Ba₃FeS₄Cl possesses a band gap of 1.65 eV. Ga₄Fe₃ is a metal, with no band gap. YbFe₄P₁₂ has no band gap: it is a metal. $E_g$(LuFeO₃) = 2.06 eV. CaFeSeO (Pnma) has a 1.83 eV band gap. SrCsFe₄As₄ is a metal, with no band gap.